formula & method & Vickers hardness [GPa] \\
\hline
Ta0.34Nb0.66C (Fm-3m, 96.8% dense, load 98 N) & experiment & 15.8 \\
As (R-3m, load 0.98 N) & experiment & 1.22 \\
Si3N4 (P31c, (10-10) face, load 0.98 N) & experiment & 35 \\
As2S3 (P21/c, load 0.98 N) & experiment & 0.569 \\